Re₂B is a metal, with no band gap. The band gap of B4.3C is 2.09 eV. Ba₂Cd(BO₂)₆ is known to have a band gap of 4.59 eV. Holmium hexaboride (HoB₆) has no band gap: it is a metal.